Reported measurements

compound & method & unit cell \\
\hline
UGePt (Imm2) & experiment & a = 4.33 Å, b = 7.19 Å, c = 7.52 Å, 19.5 Å³ per atom \\
CaAl2O4 (Pnma, powder) & experiment & a = 8.92 Å, b = 2.87 Å, c = 10.32 Å \\
SiBCNH3Cl3 (R3c) & experiment & a = 17.13 Å, c = 12.3 Å, 17.4 Å³ per atom \\
CaTi0.5Si1.5O5 (C2/c, monoclinic titanite A2/a, A2/a setting, 300 K) & experiment & a = 6.79 Å, b = 8.55 Å, c = 6.46 Å \\
AgH14C3S3N6ClO (P-1, 100 K) & experiment & 11.1 Å³ per atom \\
Ba1.5Sr0.5MgSi2O7 (P-421m) & experiment & a = 8.15 Å, c = 5.34 Å \\
Nb5Ga3 (I4/mcm) & experiment & a = 10.3 Å, c = 5.06 Å, 16.8 Å³ per atom \\
Ba3.88Eu0.12Si6O15.85N0.1 (P21/c, doped, monoclinic triple-chain silicate) & experiment & a = 12.47 Å, b = 4.68 Å, c = 13.92 Å \\